Table 5. Band gap of some solids
Material	E_g (eV)
CuIn5Se8	1.32
Cu0.2Ag0.8InTe2	0.93